Ag3AuSe2
Bandgap: 0.9 eV

Ag7PbP3S12
Bandgap: 2.09 eV

ZnCu1.6Ag0.4SnSe4
Bandgap: 0.95 eV

AgAlO2
Bandgap: 2.95 eV

Ag6HgSiSe6
Bandgap: 1.0 eV

Ag2MoO4
Bandgap: 3.38 eV